How wide is the bandgap in SrTb2S4? It's approximately 2.88 eV.

Tb4Ti(SeO)4 is characterized by a bandgap of 0.33 eV.

Cu3TbS3 exhibits a bandgap of 1.62 eV.

Tb is metallic, so its bandgap is 0 eV.

Ta2O5 (Eg = 4.0 eV) is a wide-gap material.

Cu3TaS4 is characterized by a bandgap of 2.75 eV.

CoTa2O6 is a wide-gap material whose bandgap is 3.22 eV.

The accepted value for the bandgap of Ta0.5Hf0.5N0.5O1.5 is approximately 2.27 eV.

Take the bandgap of Tl3TaS4 to be around 2.6 eV.

Li2SrTa2O7 exhibits a bandgap of 3.9 eV.